{"formula": "DyGa4Ti2 (I4/mmm, of the Dy moments, by neutron diffraction, for Dy)", "source": "measured", "magnetic order": "ferromagnetic"}
{"formula": "CuRh2O4 (I41/amd, powder, tetragonally distorted spinel, 4 K)", "source": "measured", "magnetic order": "antiferromagnetic"}
{"formula": "EuNiO3 (P21/c, powder, monoclinic distorted perovskite P21/n)", "source": "measured", "magnetic order": "antiferromagnetic"}
{"formula": "MnSi (P213, twisted into a 180 Å helix along [111], at low temperature)", "source": "measured", "magnetic order": "ferromagnetic"}
{"formula": "Ho2In (P63/mmc, by resistivity and magnetisation, at low temperature)", "source": "measured", "magnetic order": "ferromagnetic"}
{"formula": "TbHg (Pm-3m, by neutron diffraction)", "source": "measured", "magnetic order": "ferromagnetic"}
{"formula": "Fe3P (I-4)", "source": "measured", "magnetic order": "ferromagnetic"}
{"formula": "CoIn3 (P42/mnm, by magnetic susceptibility, on a polycrystal)", "source": "measured", "magnetic order": "none"}
{"formula": "SrCu2As2 (I4/mmm, down to 1.8 K, from the magnetic susceptibility, on a single crystal)", "source": "measured", "magnetic order": "none"}
{"formula": "CeTe2 (P4/nmm, Cu2Sb-type tetragonal)", "source": "measured", "magnetic order": "antiferromagnetic"}
{"formula": "AgCuVO4 (Pnma, of the Cu moments, by heat capacity and spin resonance, on a polycrystal, at low temperature, for Cu)", "source": "measured", "magnetic order": "antiferromagnetic"}
{"formula": "PrFeSi2 (Cmcm, of the Pr moments, at low temperature, for Pr)", "source": "measured", "magnetic order": "ferromagnetic"}
{"formula": "GdNi (Cmcm, with small Ni moments opposite to those of Gd, at 25 K, by x-ray magnetic circular dichroism, on a polycrystal)", "source": "measured", "magnetic order": "ferrimagnetic"}
{"formula": "LaSiRu (P4/nmm, a Pauli paramagnet, by magnetic measurements)", "source": "measured", "magnetic order": "none"}
{"formula": "Ca2InO6Os (P21/c, by magnetic measurements, at low temperature)", "source": "measured", "magnetic order": "antiferromagnetic"}
{"formula": "H3Pu (P63/mmc, by magnetic susceptibility)", "source": "measured", "magnetic order": "ferromagnetic"}
{"formula": "CrOCl (Pmmn, in a stripy up-up-down-down pattern, by neutron scattering)", "source": "measured", "magnetic order": "antiferromagnetic"}
{"formula": "FeCl3 (R-3, rhombohedral layered honeycomb, 5 K)", "source": "measured", "magnetic order": "antiferromagnetic"}
{"formula": "Na2Cu2Si4O11 (P-1, with a singlet ground state, at a low temperature, by magnetic susceptibility and specific heat)", "source": "measured", "magnetic order": "none"}
{"formula": "GdCrO4 (I41/amd, of the Cr moments, with the Gd sublattice ordering below 4.8 K, by magnetisation and heat capacity, for Cr)", "source": "measured", "magnetic order": "ferromagnetic"}
{"formula": "EuAl12O19 (P63/mmc, magnetoplumbite)", "source": "measured", "magnetic order": "ferromagnetic"}
{"formula": "CrAs (Pnma, orthorhombic Pnma)", "source": "measured", "magnetic order": "antiferromagnetic"}
{"formula": "Pt2SnU2 (P42/mnm, by neutron diffraction, at low temperature)", "source": "measured", "magnetic order": "antiferromagnetic"}
{"formula": "La2Ni7 (P63/mmc, hexagonal Ce2Ni7 type)", "source": "measured", "magnetic order": "antiferromagnetic"}
{"formula": "Nd3Ag4Sn4 (Immm, by neutron diffraction, on a powder)", "source": "measured", "magnetic order": "antiferromagnetic"}
{"formula": "Ni2ScSbO6 (R3, powder, trigonal corundum-related Ni3TeO6 type)", "source": "measured", "magnetic order": "antiferromagnetic"}
{"formula": "KRuO4 (I41/a, in a Néel pattern, at low temperature)", "source": "measured", "magnetic order": "antiferromagnetic"}
{"formula": "NaCoF3 (Pnma, at 4 K, by neutron diffraction, on a powder)", "source": "measured", "magnetic order": "antiferromagnetic"}
{"formula": "BiMn7O12 (Cm, powder, monoclinic quadruple perovskite, 1.5 K)", "source": "measured", "magnetic order": "antiferromagnetic"}
{"formula": "Mn (P4132)", "source": "measured", "magnetic order": "none"}
{"formula": "DyAs (Fm-3m, at 0.4 K, from the magnetoresistance, on a film)", "source": "measured", "magnetic order": "antiferromagnetic"}
{"formula": "B2CU (R-3m, by magnetisation and neutron diffraction, on a polycrystal, at low temperature)", "source": "measured", "magnetic order": "ferromagnetic"}